LaRuSi3
Band gap: 0 eV

LaTe3
Band gap: 0 eV

LaCuGa3
Band gap: 0 eV

La
Band gap: 0 eV